Take the forbidden gap of mercuric oxide (HgO) to be 2.2 eV.

The conduction band of barium dititanate lies around 3.4 eV above its valence band.

Bi0.5Na0.5TiO3 is a wide-gap material with a forbidden gap of approximately 3.3 eV.

Consider sodium metastannate (Na2SnO3), which has a forbidden gap of approximately 4.2 eV.

C4H4N6O5 (E_g = 2.45 eV) is a semiconductor.

For Sr2InO3CuSe, E_g = 1.88 eV.

TaAgSe2O7 is a wide-gap material. Its forbidden gap is 3.55 eV.

Pb2Ti4O9F2 is characterized by a forbidden gap of about 3.0 eV.

LaZnPO is characterized by a forbidden gap of 1.5 eV.

Another example is Li4WO5, with a forbidden gap of approximately 4.0 eV.